Band gap
- ZnSnP₂ (chalcopyrite): 1.66 eV
- Mg₃P₂: 1.6 eV
- Tl₃PS₄: 2.2 eV
- AgHgPS₄: 2.63 eV
- EuMn₂P₂: 0.68 eV
- SrP₂: 1.3 eV
- PRuTi: 0 eV
- Rb₂CdP₂Se₆: 2.58 eV
- YP: 1.0 eV
- GaAs0.4P0.6: 2.1 eV